BiOCl possesses a band gap of 3.22 eV. For BiOF, the band gap is 3.6 eV. For AgIn0.95Sn0.05O2, the band gap is 2.05 eV. For NaBi3O4Cl2, E_g = 3.04 eV. Ti0.997V0.003O2 possesses a band gap of 3.16 eV. ZnSb2O6 exhibits a band gap of 3.38 eV.